For FeNb4Se8, the band gap is zero. Ba3Fe2O5Cu2S2 possesses a band gap of around 1.03 eV. LaFe0.5Mo0.5O3 is a semiconductor whose band gap is approximately 2.03 eV. Sc6FeTe2 is metallic, so its band gap is 0 eV. How wide is the band gap in FeSb2Te? It's 0.27 eV. Consider iron(III) oxide, which has a band gap of about 2.2 eV. The band gap of EuFe2P2 is 0 eV, as it is metallic. Fe5SiB2 is a metal, with no band gap. Diiron arsenide (Fe2As) has no band gap: it is a metal. Holmium orthoferrite (HoFeO3) is a semiconductor. Its band gap is around 2.07 eV.